What is the bandgap of NaNbO3? It is 3.4 eV.

For Na2Zn2S3, Eg = 3.6 eV.